CsH3(SeO3)2 is known to have a band gap of 4.77 eV.

Pb2Se2O7 has a 3.49 eV band gap.

Nb2PdSe5 has a band gap of 0 eV. It is a metal.

Cu2.05Mn0.98Sn0.99Se4 possesses a band gap of approximately 1.21 eV.